Measured properties

compound & method & highest zone-centre phonon [cm⁻¹] \\
\hline
GaP (F-43m) & experiment & 364.2 \\
Te (P3221) & experiment & 141 \\
GaAs (P63mc, nanostructure) & experiment & 267 \\
BaFe2As2 (Fmmm, orthorhombic, stripe antiferromagnetic, 60 K) & experiment & 273 \\